Measured properties

MnBi (P63/mmc, powder, 295 K): Slope of the hexagonal lattice constant c with hydrostatic pressure, dc/dP, at room temperature over the first few GPa (negative: c shrinks on compression, faster than a, so c/a falls) by measurement -> value -0.043 A/GPa
CeRhAs (Pnma, powder, 250 K): change of lattice constant a with hydrostatic pressure, up to 2.5 GPa by measurement -> value -0.108 A/GPa